YbV₂BiO₈
Bandgap: 2.6 eV

BaZn(TeO₃)Cl₂
Bandgap: 4.48 eV